Experiments find that Kr (Fm-3m) has a volume change on melting of 15.1 %.